Table 5. Bandgap of some solids
Material	$E_g$ (eV)
UTl₃	0
UPt₂	0
UAl₂	0
Ba₃(VO₄)₂	3.8
Ti0.9532V0.0468O2	3.12
Mg₂YVO₆	2.9
OV₃Zr₃	0
VH0.5	0
Mg₃(VO₄)₂	3.85
Ba₂V₂O₇	3.09